Experimental results

- SiO2 (C2/c, powder): Molar volume of SiO2 as alpha-cristobalite (P41212), against 20.58 cm3/mol as coesite (C2/c) in the same table: changing coesite to cristobalite expands the crystal by about 25%: value (lab-measured) 25.77 cm3/mol
- PbF2 (Pnma): Formation volume of anion Frenkel pairs (an F vacancy plus an F interstitial, vacancy site not resolved) in orthorhombic alpha-PbF2, per mole of pairs, from the pressure dependence of ionic conductivity; positive means that the crystal expands (about 0.25 of the molar volume): value (lab-measured) 7 cm3/mol
- Na3PS4 (P-421c, powder, 296 K): Activation volume for Na+ conduction in tetragonal Na3PS4 at 23 C, the slope dEa/dP of the activation energy with pressure (positive: compression raises the barrier and lowers the conductivity); pellet compressed in a die up to about 0.6 GPa, so not strictly hydrostatic: value (lab-measured) 1.78 cm3/mol
- SiO2 (Cc, 298.15 K): Molar volume of SiO2 as alpha-quartz (P3221) at 298.15 K, against 26.53 cm3/mol for low tridymite in the same table; changing tridymite to alpha-quartz shrinks the volume by 14.5%: value (lab-measured) 22.69 cm3/mol
- YVO4 (I41/amd): Decrease in molar volume of YVO4 on going from the zircon type (I41/amd) to the scheelite type (I41/a), zircon minus scheelite; the density rises from 4.24 to 4.74 g/cm3: value (lab-measured) 5.07 cm3/mol
- Pb (Fm-3m, 295 K): Molar volume change of lead on going from fcc to hcp at the 130 kbar room-temperature transition, V(hcp) minus V(fcc) (negative means hcp is denser; uncertainty 0.06 cm3/mol): value (lab-measured) -0.18 cm3/mol
- YVO4 (I41/amd): Decrease in molar volume of YVO4 on going from zircon (I41/amd) to scheelite (I41/a), zircon minus scheelite; the density rises from 4.24 to 4.74 g/cm3: value (lab-measured) 5.07 cm3/mol